Reported measurements

- PrCo2B2C (I4/mmm, of the Pr moments, for Pr): magnetic order (measured) antiferromagnetic
- La0.9Pb0.1Fe0.9Ti0.1O3 (Pnma, orthorhombic perovskite, 2 K): magnetic order (measured) antiferromagnetic
- TbCo2Si2 (I4/mmm, of the Tb moments, k = (0, 0, 1), at low temperature, for Tb): magnetic order (measured) antiferromagnetic
- YbIr3Si7 (R-3c, powder, rhombohedral, 1.5 K): magnetic order (measured) antiferromagnetic
- Mn3NiN (Pm-3m, of the Mn moments, in a triangular pattern within the (111) planes, by neutron diffraction, on a powder, for Mn): magnetic order (measured) antiferromagnetic
- Yb5Ge4 (Pnma): magnetic order (measured) antiferromagnetic
- CeRhIn4.7Sn0.3 (P4/mmm, tetragonal HoCoGa5-type): magnetic order (measured) antiferromagnetic
- TbGaPt (Pnma, in a collinear pattern, by neutron diffraction, at low temperature): magnetic order (measured) antiferromagnetic